## Nb3Sn (Pm-3n, polycrystal): Residual resistivity just above the superconducting transition of Nb3Sn with 0.9 at% Ga on Sn sites, up from 15 uOhm cm in undoped filaments made the same way
Experimental results
value: 23 uOhm cm

## Y(VSn)6 (P6/mmm): In-plane residual resistivity of a YV6Sn6 crystal with 1.4 of the 6 Sn atoms per formula replaced by Sb (YV6Sn4.6Sb1.4); Sb raises it from 11.89 uOhm cm in the undoped crystal
Experimental results
value: 27.04 uOhm cm

## Ag (Fm-3m, 4-layer polytype, nanostructure): Average resistivity of silver nanowires (20-80 nm diameter) in the hexagonal 4H polytype (four-layer stacking, not two-layer hcp), higher than the 11.9 uOhm cm of fcc silver nanowires measured in the same study
Experimental results
value: 19.9 uOhm cm

## K(FeAs)2 (I4/mmm): Residual resistivity of KFe2As2 with Co on 5.0% of the Fe sites, up from 0.11 uOhm cm in the undoped crystal
Experimental results
value: 17.1 uOhm cm